The band gap is 0 eV for PtSbS, 0 eV for Pd16S7, 2.1 eV for ZnSc2S4, 1.3 eV for BaCoSO, 3.1 eV for Na2ZnSnS4 and 2.12 eV for Ag2BaGeS4.